Table 8. Bandgap of some solids
Material	$E_g$ (eV)
CeZn₃P₃	0.37
CeIrSi₃	0
CeN	0
CeCrB₄	0